For Mo6I2S6, the band gap is zero. Pb0.9Cd0.1I2 is known to have a band gap of about 2.4 eV.